UCu2Ge2 is metallic, so its bandgap is 0 eV. GeIrTi has a bandgap of 0 eV. It is a metal. Pb5Ge3O11 ($E_g$ = 3.2 eV) is a wide-gap material. Sr1.3Pb0.7GeSe4 is a semiconductor. Its bandgap is 1.65 eV. $E_g$(Na2SrGeS4) = 3.8 eV. HgEuGeSe4 exhibits a bandgap of about 1.97 eV. CoGe2 has a bandgap of 0 eV. It is a metal. Take the bandgap of MnGeN2 to be 2.5 eV. The valence and conduction bands of Cr2Ge2Te6 are separated by 0.6 eV. Bi12GeO20 is known to have a bandgap of 3.25 eV.